C7H9NO2S (P1, 295 K) by measurement -> unit cell 10.14 Å³ per atom
CoB (Pnma, powder) by measurement -> unit cell a = 5.25 Å, b = 3.042 Å, c = 3.956 Å
Co3BPO7 (Cm) by measurement -> unit cell 11.00 Å³ per atom
SiPt2 (I4/mmm) by measurement -> unit cell a = 3.948 Å, c = 5.963 Å, 15.49 Å³ per atom
Mo3.5Re1.5Si3 (I4/mcm, tetragonal D8m (W5Si3 type), 300 K) by measurement -> unit cell a = 9.569 Å, c = 4.914 Å
(NH4)2MnCl6 (Fm-3m, powder) by measurement -> unit cell a = 9.82 Å
Ba0.91Sr1.81Ca0.04Pb0.05Na0.02K0.01Mn2.04Si4.06O14 (C2, 295 K) by measurement -> unit cell c = 5.142 Å
CH (P21/c, 296 K) by measurement -> unit cell 8.58 Å³ per atom